The valence and conduction bands of TaO₂F are separated by around 4.1 eV. ThNF is characterized by a band gap of 3.0 eV.